Cu0.8Ag0.2In5S8 is known to have a band gap of 1.34 eV. Ag3AuTe2 and Ag2BaSiSe4 have band gaps of 0.58 and 1.83 eV, respectively. For AgTe4Au, the band gap is zero.